| Compound | E_g (eV) |
|---|---|
| MgTi(NiSb)₂ | 0.22 |
| CaNi₂ | 0 |